Take the energy gap of Y4Si3S12 to be 2.5 eV. CsTaGeS5's energy gap is around 1.99 eV. SnS1.4Se0.6 has a wider energy gap (1.65 eV) than TaCuS3 (1.24 eV). The conduction band of Cs2Sn2S6 lies 2.44 eV above its valence band. What is the energy gap of NaInS1.5Se0.5? It is 2.89 eV. Consider SnS1.6Se0.4, which has an energy gap of 1.9 eV. BaFe2S3 is a narrow-gap material. Its energy gap is 0.16 eV. Eg(Nd4(GeS4)3) = 2.62 eV. InCuSeS has an energy gap of around 1.2 eV.